The valence and conduction bands of BiBr0.5I0.5 are separated by approximately 0.1 eV. For Tl4PbI6, the bandgap is about 2.35 eV. RbI is an insulator. Its bandgap is about 6.1 eV. What is the bandgap of GeI2? It is approximately 2.59 eV. Fe(IO3)3 exhibits a bandgap of around 2.1 eV. SbI3 is a semiconductor. Its bandgap is 2.3 eV. The bandgap in AsI3(S8)3 amounts to 2.31 eV. BiTeI ($E_g$ = 0.38 eV) is a narrow-gap material. Consider Cu2I2Se6, which has a bandgap of about 1.95 eV. HgI2 (tetragonal) exhibits a bandgap of 2.13 eV.